The band gap is 2.44 eV for Cs2TiAg2S4, 3.02 eV for Sr0.95La0.05TiO3, 2.12 eV for PbHg3Ti4O12 and 2.35 eV for Rb1.54Cu0.77Ti7.23O16.